Experimental results

[measured] HoB4 (P4/mbm): Néel temperature = 7.1 K